The conduction band of Cu0.65Ga0.615Ge0.375S2 lies approximately 2.36 eV above its valence band.

With a band gap of about 1.65 eV, Cu3HoS3 is a semiconductor.

SrCu2Sb2 is a metal, with no band gap.

CuSbPbS1.5Se1.5 has a band gap of about 1.06 eV.

The accepted value for the band gap of NaHfCuSe3 is approximately 1.3 eV.

The conduction band of CuB2O4 lies approximately 4.0 eV above its valence band.

How wide is the band gap in Rb2CuCl2Br2? It's 1.88 eV.

The conduction band of CuTe2I lies about 1.2 eV above its valence band.

K2TiCu2S4's band gap is 2.04 eV.

RbTb2CuSe4 is a semiconductor with a band gap of about 1.62 eV.